E_g(BaNbO(IO3)5) = 3.64 eV.

The accepted value for the bandgap of Ba3LaNb3O12 is 4.07 eV.

The bandgap of BaSe is around 3.7 eV.

Ba2ZnTeO6 possesses a bandgap of 3.52 eV.

The accepted value for the bandgap of BaTi(PO4)2 is 3.8 eV.

BaYSi4N7 has a bandgap of approximately 4.9 eV.

For BaZnSnS4, E_g = 3.25 eV.

BaNi2P2 has no bandgap: it is a metal.

BaSn3 is a metal (E_g = 0 eV).

With a bandgap of around 3.0 eV, Ba3GeS5 is a semiconductor.